K2Ce(PO4)2 (E_g = 2.46 eV) is a semiconductor. The gap in AgAlP2Se6 amounts to about 2.42 eV. RhP has no gap: it is a metal. Zn3P2 has a 1.5 eV gap.